Values from experiment

## HfAl3 (I4/mmm, polycrystal, 673 K): Maximum solid solubility of Mo in HfAl3 at 400 °C, in equilibrium with Al12Mo and Al5Mo, as a percentage of all atoms
Lab-measured results
value: 1.23 at.%

## Ti3Al (P63/mmc, 1273 K): Upper bound on the equilibrium solid solubility of Y in Ti3Al at 1000 °C: less than 0.1 at.% Y dissolves (a limit, not a measured amount; the site Y takes was not determined)
Lab-measured results
value: 0.1 at.%

## InSb (F-43m, film): Upper bound on the solid solubility of Pb in InSb films; the true limit lies well below this amount and was not determined exactly
Lab-measured results
value: 0.2 at.%

## CoSi (P213): Solubility limit of Ni substituting for Co in cubic B20 CoSi at 800 °C, as a share of all atoms (x = 0.44 in Co1-xNixSi); with more Ni, a miscibility gap to orthorhombic NiSi opens
Lab-measured results
value: 22 at.%

## Al2Cu (I4/mcm): Upper bound on the solid solubility of Ir in theta-Al2Cu: the phase dissolves less than this amount of Ir, in atomic percent, in an experimental study of the Al-Cu-Ir phase diagram (a limit, not a measured content)
Lab-measured results
value: 0.5 at.%